| Crystal | Bandgap (eV) |
|---|---|
| tungsten(VI) oxide | 2.7 |
| Ba0.75Sr1.25ZnWO6 | 3.58 |